Reported measurements

As measured, PrFe2Ge2 (I4/mmm, polycrystal, for Pr) is found to have an ordered moment of 2.8 μB.
Co (P63/mmc, powder, for Co) was studied experimentally, and its ordered moment equals 1.7 μB.
As measured, Co0.75Mn0.25 (Fm-3m, for Mn) is found to have an ordered moment of 0.21 μB.
As measured, FeGe (P6/mmm, roughly, for Fe) is found to have an ordered moment of 1.7 μB.
CePd2Si2 (I4/mmm, tetragonal ThCr2Si2 type, for Ce) was studied experimentally, and its ordered moment equals 0.7 μB.
HoTiSi (P4/nmm, powder, for Ho, 2 K) was studied experimentally, and its ordered moment equals 9.4 μB.
As measured, LaCrSb3 (Pbcm, for Cr, 2 K) is found to have an ordered moment of 1.6 μB.
As measured, TbAsRuO (P4/nmm, at 1.5 K, by neutron diffraction, on a powder, for Tb) is found to have an ordered moment of 5.8 μB.
UGa5Ni (P4/mmm, for U, 4 K) was studied experimentally, and its ordered moment equals 0.87 μB.
PrAlCo4 (P6/mmm, for Co, 2 K) was studied experimentally, and its ordered moment equals 1.2 μB.
As measured, ErNi2B2C (I4/mmm, give or take 0.1, taking the spin-density wave as square, at 1.5 K, by neutron diffraction, on a polycrystal, for Er) is found to have an ordered moment of 7.2 μB.
As measured, NdMnSi2 (Cmcm, powder, for Mn, 2 K) is found to have an ordered moment of 2.3 μB.
Pr(SiRh)2 (I4/mmm, polycrystal, for Pr) was studied experimentally, and its ordered moment equals 3 μB.
As measured, FeGe (P6/mmm, B35-type hexagonal kagome (CoSn type), for Fe) is found to have an ordered moment of 1.5 μB.
As measured, Cr1.5Pt4.5P (P4/mmm, tetragonal 1-5-1 layered structure, for Cr, 1.8 K) is found to have an ordered moment of 2.1 μB.
UGe2 (Cmmm, orthorhombic, for U) was studied experimentally, and its ordered moment equals 1.5 μB.